The accepted value for the bandgap of Cd2P3Cl is 1.87 eV.

Going from As0.7P0.3 to V2PO5, the bandgap rises from 0.28 eV to 0.48 eV.

The accepted value for the bandgap of OsP4 is around 0.4 eV.

YbNi4P2 is a metal ($E_g$ = 0 eV).

The valence and conduction bands of KB3P2S10 are separated by 3.49 eV.